composition & method & value [Mo fraction of the metal sites] \\
\hline
TaSe2 (P63/mmc, 3-layer polytype, powder): Lowest Mo fraction x tried in Ta1-xMoxSe2 (steps of 0.1) at which the stacking is 3R instead of the 2H of pure TaSe2; it stays 3R up to x = 0.7 and is 2H again from x = 0.8 & experiment & 0.1 \\